Another example is HgEuGeSe4, with a band gap of 1.97 eV. What is the band gap of HgCr2Se4? It is 0.84 eV. The valence and conduction bands of Ga4SnSe7 are separated by approximately 2.55 eV. LaS0.254Se0.746F is known to have a band gap of 2.28 eV. For BiSeBr, Eg = 1.5 eV. Fe2SiSe4 is characterized by a band gap of 0.66 eV.